Measured properties

Mn3Sn (P63/mmc, hexagonal kagome, 300 K) by measurement -> magnetic order antiferromagnetic
Gd2IrIn8 (P4/mmm, tetragonal) by measurement -> magnetic order antiferromagnetic
GdPtMg (P-62m, at low temperature) by measurement -> magnetic order ferromagnetic
NiCO3 (R-3c, with ferromagnetic sheets alternating along c, slightly canted, at 4.5 K, by neutron diffraction, on a powder) by measurement -> magnetic order antiferromagnetic
Ba2NiTeO6 (R-3m, powder, trigonal R-3m perovskite-like) by measurement -> magnetic order antiferromagnetic
CeAl (Cmcm, down to 1.8 K, by magnetic susceptibility, on a single crystal) by measurement -> magnetic order antiferromagnetic
Sr2FeClO3 (P4/nmm, with k = (1/2, 1/2, 0), at 4 K, by neutron diffraction, on a powder) by measurement -> magnetic order antiferromagnetic
CoTa2O6 (P42/mnm, with k = (±1/4, 1/4, 1/4), by neutron diffraction, at low temperature) by measurement -> magnetic order antiferromagnetic
NpAs (Fm-3m, in a type-I pattern, by neutron diffraction, on a polycrystal, at low temperature) by measurement -> magnetic order antiferromagnetic
Ca2CoTeO6 (P21/c, with canted moments, at 2.2 K, by neutron diffraction, on a powder) by measurement -> magnetic order antiferromagnetic
Co2MnGe (Fm-3m, L21 Heusler, 5 K) by measurement -> magnetic order ferromagnetic
TbTaO4 (P2/c, at 1.5 K, by neutron diffraction, on a powder) by measurement -> magnetic order antiferromagnetic
Eu11Zn6As12 (C2/m, with a small net ferromagnetic component, down to 1.8 K, by magnetic susceptibility and heat capacity, on a single crystal) by measurement -> magnetic order antiferromagnetic
CeCu2Ge2 (I4/mmm, of the Ce moments, in a spiral with k = (0.285, 0.285, 0.54), at 1.5 K, by neutron scattering, on a single crystal, for Ce) by measurement -> magnetic order antiferromagnetic
Gd2BiO2 (I4/mmm, from a kink in the magnetisation, on a powder) by measurement -> magnetic order antiferromagnetic
Pr5Si3 (I4/mcm, down to 3 K, by magnetisation and heat capacity, on a single crystal) by measurement -> magnetic order ferromagnetic